Another example is Zn0.83Cd0.17Se, with a bandgap of 2.49 eV.

The bandgap of lithium zinc arsenide (1.51 eV) is narrower than that of ZnLu2S4 (3.7 eV).

What is the bandgap of trizinc diarsenide (Zn3As2)? It is about 0.93 eV.

Zinc indium telluride is a semiconductor with a bandgap of 1.4 eV.

YbPd is a metal, with no bandgap.